Eg(CsSn0.28Ge0.72Br3) = 2.3 eV. LiSn is a metal, with no bandgap. Ga2Sn2S5 is a semiconductor whose bandgap is about 2.14 eV. The bandgap of Ce3Sn is 0 eV, as it is metallic. Cs2Sn2Br3I3 is a semiconductor with a bandgap of 1.56 eV. In4SnSe4 is characterized by a bandgap of approximately 1.6 eV.